{"formula": "BaF2 (Fm-3m, 295 K): Peak wavelength of the ultraviolet absorption band that Pb2+ doping introduces inside the band gap of BaF2, at room temperature, with a nominal 0.1 mol% PbF2 (a dopant band, not the host's edge)", "source": "measured", "value [nm]": 203.1}
{"formula": "TiO2 (P42/mnm, powder): Approximate wavelength of the broad, weak sub-gap absorption band that dilute Rh doping (above 0.005 mol%) adds to rutile, assigned to an electron transition from the valence band to the Rh4+ level", "source": "measured", "value [nm]": 620}